The band gap of AgY is 0 eV, as it is metallic. Ag2BaSnS4 is characterized by a band gap of about 1.88 eV. The valence and conduction bands of Ag5SbS4 are separated by 1.6 eV. CsAgSe4 has a band gap of 1.63 eV. What is the band gap of Ag2GeTe3? It is 0.25 eV. Ag6Ge10P12 is known to have a band gap of 0.76 eV.